CsLa2Ti2NbO10 is a wide-gap material whose band gap is approximately 3.85 eV. NbRh has no band gap: it is a metal. What is the band gap of HfNb? It has none, as it is a metal. Nb3Tl is a metal (E_g = 0 eV). Nb3Au has no band gap: it is a metal. What is the band gap of Nb2AlC? It has none, as it is a metal.